Reported measurements

| composition | value [erg/cm2], measured |
|---|---|
| MgO (Fm-3m, (100) face, 77 K): Surface energy of the MgO (100) face, from quantitative cleavage of a single crystal at 77 K (energy cost per unit area of new surface, positive) | 1200 |